Values from experiment

| compound | unit cell, measured |
|---|---|
| HoAu3Al7 (R-3c, 295 K) | c = 20.909 Å |
| C14H24Si2 (C2/m, 173 K) | a = 14.083 Å, b = 10.649 Å, c = 5.723 Å |
| Ba2UP2O10 (P-1, 293 K) | 15.52 Å³ per atom |
| MgCu2SiSe4 (Pmn21, 293 K) | a = 7.953 Å, b = 6.797 Å, c = 6.507 Å, 21.98 Å³ per atom |
| LiFeO2 (Fm-3m) | a = 4.158 Å |
| KMg2V3Cu2O12 (C2/c) | 12.31 Å³ per atom |
| YH9C4N2O8 (Pca21, 180 K) | a = 18.223 Å, b = 6.579 Å, c = 7.585 Å, 9.47 Å³ per atom |
| Na2H8C6O11S2 (P-1, 100 K) | 10.00 Å³ per atom |
| P2Pb3O8 (C2/c, 298 K) | 13.94 Å³ per atom |
| RbAgF3 (I4/mcm, powder, tetragonal distorted perovskite, 300 K) | a = 6.339 Å, c = 8.437 Å |
| AgAu (Fm-3m) | a = 4.076 Å |
| Gd2O2CN2 (P-3m1, powder) | a = 3.781 Å |
| SiB11H15C4Br6 (P-1, 150 K) | 13.51 Å³ per atom |
| H9C4N2O3 (P21/c, 100 K) | 8.67 Å³ per atom |
| H9C4N (P21/c, 170 K) | 8.10 Å³ per atom |
| BaFe15O23 (R-3m) | a = 5.88 Å, c = 84.11 Å, 10.76 Å³ per atom |
| Ba6Cr2S10 (P-62c, powder, hexagonal, dimerized face-sharing CrS6 chains, 300 K) | a = 9.123 Å, c = 12.364 Å |
| MnRh2Pb (Fm-3m) | a = 6.332 Å, 15.87 Å³ per atom |
| C6H9O2N3 (P212121, 5 K) | a = 5.15 Å, b = 7.19 Å, c = 18.85 Å, 8.72 Å³ per atom |
| C8H7IO2Ru (P-1, 150 K) | 12.93 Å³ per atom |
| CaCO3 (R-3c, 298 K) | a = 4.992 Å, c = 17.088 Å, 12.29 Å³ per atom |
| CsCN5 (P21/c, 293 K) | 16.35 Å³ per atom |
| GeO2 (P3121, 298 K) | a = 4.989 Å, c = 5.653 Å, 13.54 Å³ per atom |
| KCr3O8 (C2/m) | 14.85 Å³ per atom |